Eg(Eu₂MnGe₂S₆O) = 2.34 eV.

The energy gap of GeIrZr is 0 eV, as it is metallic.

What is the energy gap of Hf₅Ge₃? It has none, as it is a metal.

How wide is the energy gap in Cs₂ZnGe₃Te₈? It's approximately 1.07 eV.